KHgSbSe3 is known to have a band gap of 1.85 eV.

For IrSi3As3, Eg = 1.2 eV.

CaIrO3 is a narrow-gap material. Its band gap is 0.34 eV.

IrAsSb is characterized by a band gap of approximately 0.4 eV.

CeIr3 has no band gap: it is a metal.

What is the band gap of Ti3Ir? It has none, as it is a metal.

Li2IrSi3 has a band gap of 0 eV. It is a metal.

Ir is a metallic conductor, and has no band gap.

BaIrO3's band gap is around 0.15 eV.

How wide is the band gap in Ir6In32S21? It's around 1.48 eV.